Laboratory data

- HoP5O14 (Pnma): unit cell (experimental) a = 8.726 Å, b = 12.71 Å, c = 8.926 Å, 12.37 Å³ per atom
- K2Na2Sb2H6O3F10 (P21/m): unit cell (experimental) 12.74 Å³ per atom
- In (I4/mmm): unit cell (experimental) a = 3.251 Å, c = 4.947 Å, 26.14 Å³ per atom
- TbAg3H6C6N6O3 (P63/mcm, 290 K): unit cell (experimental) a = 6.669 Å, c = 18.371 Å, 14.15 Å³ per atom
- TaAgS3 (Cmc21): unit cell (experimental) a = 3.376 Å, b = 14.061 Å, c = 7.749 Å, 18.39 Å³ per atom
- CuPt (Fm-3m, 295 K): unit cell (experimental) a = 3.795 Å
- Mn3As2O8 (P21/c, 293 K): unit cell (experimental) 13.01 Å³ per atom
- Na2Ti3Cl8 (R-3m): unit cell (experimental) a = 7.433 Å, c = 19.721 Å, 24.20 Å³ per atom
- C3H9O2N10 (P-1, 296 K): unit cell (experimental) 8.99 Å³ per atom
- Na0.78Co0.5Mn0.333Ni0.167O2 (P63/mmc, powder, P2-type layered, hexagonal): unit cell (experimental) a = 2.839 Å, c = 11.07 Å
- Sc0.71Al0.29N (Fm-3m): unit cell (experimental) a = 4.4 Å
- KAgF4 (I4/mcm): unit cell (experimental) a = 5.847 Å, c = 11.553 Å, 16.46 Å³ per atom
- Zn0.96Co0.04O (P63mc, doped, wurtzite): unit cell (experimental) a = 3.25 Å, c = 5.205 Å
- NaAl5FeP4H10O24 (C2/c): unit cell (experimental) 8.84 Å³ per atom
- CaFe2As2 (I4/mmm, tetragonal ThCr2Si2-type): unit cell (experimental) a = 3.912 Å, c = 11.667 Å
- Dy10Co3In10 (Pbam, powder): unit cell (experimental) a = 25.509 Å, b = 24.064 Å, c = 3.596 Å